Table 5. Band gap of some solids
Material	Eg (eV)
Sm2Mn3Sb4S12	1.5
Mn2AlB2	0
BiMn2O5	1.2
EuMn2P2	0.68